| Crystal | Band gap (eV) |
|---|---|
| calcium ruthenium trioxide (CaRuO₃) | 0 |
| ruthenium monosilicide (RuSi) | 0.26 |
| ruthenium(IV) sulfide | 1.3 |
| ruthenium ditelluride (RuTe₂) | 0.25 |